ZnTm2S4
Forbidden gap: 3.6 eV

thulium orthochromite (TmCrO3)
Forbidden gap: 3.29 eV

UCoGa5
Forbidden gap: 0 eV

UPb3
Forbidden gap: 0 eV

uranium dialuminide (UAl2)
Forbidden gap: 0 eV

UIrGa
Forbidden gap: 0 eV

uranium antimonide
Forbidden gap: 0 eV

urania (UO2)
Forbidden gap: 2.1 eV

UCo2Ge2
Forbidden gap: 0 eV

UNi2
Forbidden gap: 0 eV